LaNi₂Ge₂ has a forbidden gap of 0 eV. It is a metal. What is the forbidden gap of Ge₁₀Lu₅Rh₄? It has none, as it is a metal. The conduction band of K₂FeGe₃Se₈ lies 1.95 eV above its valence band. Li₂HgGeSe₄ is a semiconductor with a forbidden gap of 2.27 eV.